Band gap
- ZnFe4CoO8: 1.31 eV
- Fe2Mo3O8: 1.0 eV
- CFe2Si2Y2: 0 eV
- Cs2FeAgCl6: 1.55 eV